Bandgap
- LaFS0.11Se0.89: 2.23 eV
- LaVSb3: 0 eV
- LaFeSiH: 0 eV
- LaPt2: 0 eV
- LaCuOTe: 2.31 eV
- LaOs4P12: 0 eV
- LaAlO3: 5.6 eV
- LaZn: 0 eV
- LaPt: 0 eV
- RbLaTa2O7: 3.88 eV